V5Si3 is metallic, so its band gap is 0 eV.

The band gap in KEuSiS4 amounts to 1.72 eV.

The band gap of Fe3Si5Y2 is 0 eV, as it is metallic.

Y2SiO5 is known to have a band gap of about 6.69 eV.

CaSi2 is a metal ($E_g$ = 0 eV).

SiHO0.14 has a wider band gap (2.47 eV) than Ba3SiO (0.62 eV).

Lu2Fe3Si5 is a metal ($E_g$ = 0 eV).

Ir4Sc5Si10 is metallic, so its band gap is 0 eV.

With a band gap of approximately 1.7 eV, Cu2ZnSn0.5Si0.5S4 is a semiconductor.